| Crystal | E_g (eV) |
|---|---|
| NdCuO₂ | 3.14 |
| Cu₂WO₄ | 1.97 |
| In2Cu0.9AgTe4 | 0.89 |
| CuBiSeCl₂ | 1.33 |
| YbInCu₄ | 0 |
| Cu0.665Ga0.635Ge0.36S2 | 2.28 |